{"formula": "MnNi (Pm-3m, polycrystal): Enthalpy of the martensitic transition between the cubic phase and tetragonal L10 in Ni50Mn45In5 (about 10% of the Mn of NiMn replaced by In), near 760 K; positive means the cubic phase lies higher; uncertainty 6.0 kJ/kg", "source": "measured", "value [1e3 J/kg]": 59}